Values from experiment

LaSi2 (I41/amd) by measurement -> unit cell a = 4.3 Å, c = 13.84 Å
YFe2Ge2 (I4/mmm, polycrystal) by measurement -> unit cell a = 3.966 Å, c = 10.43 Å